For V₂PO₅, the band gap is around 0.48 eV.

E_g(VO₂) = 0.65 eV.